GeS0.15Se0.85 exhibits a gap of around 1.21 eV.

What is the gap of La₂CuSbS₅? It is approximately 2.06 eV.

The accepted value for the gap of Tl₃NbS₄ is around 2.58 eV.

CdAlInS₄ is a wide-gap material whose gap is approximately 3.2 eV.